B4LuRu4 is metallic, so its energy gap is 0 eV.

Ruthenium diantimonide is characterized by an energy gap of approximately 0.3 eV.

$E_g$(ruthenium tetraphosphide) = 0.38 eV.

The energy gap of Mo3Ru is 0 eV, as it is metallic.

The energy gap of LaRhSb is 0 eV, as it is metallic.

The energy gap of CuRhO2 is 1.9 eV.